Reported measurements

When CaMoO4 (I41/a, powder, along c, 298 to 1273 K) is measured, the linear thermal expansion coefficient is 23 10⁻⁶/K.
Researchers measured Ti0.88Nb0.12 (Cmcm, orthorhombic alpha'' martensite, along c, 323 to 783 K) and found that its linear thermal expansion coefficient is 6.9 10⁻⁶/K.
When MgTiO3 (R-3, powder, along c, 298 to 473 K) is measured, the linear thermal expansion coefficient is 11 10⁻⁶/K.
When Ca5P3O12.025F0.975H0.025 (P63/m, 293 K) is measured, the linear thermal expansion coefficient is 11 10⁻⁶/K.
When ZrB2 (P6/mmm, along c, 300 to 1073 K) is measured, the linear thermal expansion coefficient is 6.9 10⁻⁶/K.
When MgH14SO11 (P212121, powder, 250 K) is measured, the linear thermal expansion coefficient is 30 10⁻⁶/K.
When NbB1.99 (P6/mmm, along c, 300 K) is measured, the linear thermal expansion coefficient is 8.5 10⁻⁶/K.
When ZnCr2O4 (Fd-3m, powder, normal spinel, 298 to 1240 K) is measured, the linear thermal expansion coefficient is 7.7 10⁻⁶/K.
Researchers measured CoTeO4 (P21/c, powder, along c, 298 K) and found that its linear thermal expansion coefficient is 6.7 10⁻⁶/K.
Researchers measured Ni2Si (Pnma, powder, along a, 295 to 1173 K) and found that its linear thermal expansion coefficient is 14 10⁻⁶/K.
Researchers measured SmVO4 (I41/amd, powder, 303 to 1173 K) and found that its linear thermal expansion coefficient is 5.8 10⁻⁶/K.
Researchers measured ZrH2 (I4/mmm, polycrystal, in the basal plane, 297 to 573 K) and found that its linear thermal expansion coefficient is -1.4 10⁻⁶/K.
When HfO2 (P21/c, 295 K) is measured, the linear thermal expansion coefficient is 5.3 10⁻⁶/K.
When MgCoSiO4 (Pnma, along c, 295 to 1273 K) is measured, the linear thermal expansion coefficient is 9.5 10⁻⁶/K.
Researchers measured CaZrO3 (Pnma, along a, 298 to 1675 K) and found that its linear thermal expansion coefficient is 4.9 10⁻⁶/K.
When MnO (Fm-3m, 295 K) is measured, the linear thermal expansion coefficient is 12 10⁻⁶/K.
Researchers measured Y2.94Sr0.06GaO6 (Cmc21, 97.61% dense, 295 to 1273 K) and found that its linear thermal expansion coefficient is 10 10⁻⁶/K.
Researchers measured Co0.4Ni0.6Zr2 (I4/mcm, along c, 303 to 573 K) and found that its linear thermal expansion coefficient is 2 10⁻⁶/K.
When K2SO4 (Pnma, powder, along b, 303 K) is measured, the linear thermal expansion coefficient is 36 10⁻⁶/K.